GdMo₆Se₈ is a metallic conductor, and has no forbidden gap. The valence and conduction bands of Cu2ZnSn0.8Si0.2Se4 are separated by 1.3 eV. What is the forbidden gap of TlInSe₂? It is approximately 1.21 eV. The forbidden gap in CuBiSeCl₂ amounts to approximately 1.33 eV.